Another example is Sr3.00N0.97O0.050Bi1.060, with a band gap of 0.89 eV.

Bi₂O₂(BO₂(OH)) is a semiconductor. Its band gap is 2.85 eV.